Y4Si3S12 (Eg = 2.5 eV) is a semiconductor. It takes 2.58 eV to lift an electron across the band gap of Y2S3. With a band gap of around 1.85 eV, Na0.75Cu0.25In5S8 is a semiconductor. Cr2S3 exhibits a band gap of about 0.9 eV. The band gap of SnS0.1Se0.9 is approximately 0.86 eV. Eg(InCuSeS) = 1.2 eV.